How wide is the forbidden gap in Li₂CdSnS₄? It's 3.26 eV.

The forbidden gap in Cd(LuS₂)₂ amounts to about 2.5 eV.

CaGaSi is a metal ($E_g$ = 0 eV).

The conduction band of CaI₂ lies 6.0 eV above its valence band.

CaIrSi₃ is a metal, with no forbidden gap.

$E_g$(Ca₅Al₂Sb₆) = 0.5 eV.